For ZrRuP, the band gap is zero.

SrRu2As2 is a metal, with no band gap.